Going from Cu2GeS3 to AgHgAsS3, the band gap rises from 1.59 eV to 1.9 eV. Eg(K2Hg6S7) = 1.51 eV. Consider ReSeS, which has a band gap of around 1.39 eV. GeS2 (Eg = 3.4 eV) is a wide-gap material. Take the band gap of Ba3Sc0.5In1.5O5Cu2S2 to be about 2.09 eV. The band gap of Dy3GaS6 (2.8 eV) is narrower than that of Li4MgGe2S7 (4.12 eV). Another example is Li2In2GeS6, with a band gap of 3.45 eV. The valence and conduction bands of CdIn2S4 are separated by 2.28 eV.